NbS₂ is metallic, so its bandgap is 0 eV. CsTaGeS₅ is characterized by a bandgap of approximately 1.99 eV. For Fe₂SiS₄, E_g = 1.54 eV. Another example is TiS₃, with a bandgap of around 1.07 eV. What is the bandgap of TlMo₆S₈? It has none, as it is a metal. The valence and conduction bands of In₂S₃ are separated by 2.0 eV. BaCdGeS₄ (E_g = 2.58 eV) is a semiconductor. How wide is the bandgap in Ba3In2O5Cu2S0.5Se1.5? It's approximately 1.44 eV. HfS1.66Se0.34 has a wider bandgap (1.73 eV) than Rh₂S₃ (0.8 eV).